BC₂N is a semiconductor. Its band gap is 2.0 eV.

For Y₂Ta₂O₅N₂, $E_g$ = 2.2 eV.

Another example is aluminum nitride (AlN), with a band gap of 6.2 eV.

For thorium nitride fluoride (ThNF), the band gap is 3.0 eV.

MnZn(GeN₂)₂ has a band gap of around 2.6 eV.

For LaNiBN, the band gap is zero.

The band gap of Zn0.76Ga0.24N0.24O0.76 is about 2.83 eV.

Na₃C₃N₃O₃ has a 5.06 eV band gap.

For cuprous azide, $E_g$ = 4.17 eV.

C₅H₆IN₃O₂ is characterized by a band gap of approximately 2.53 eV.